| Crystal | Forbidden gap (eV) |
|---|---|
| potassium iodate | 4.02 |
| lithium magnesium germanate (Li2MgGeO4) | 5.47 |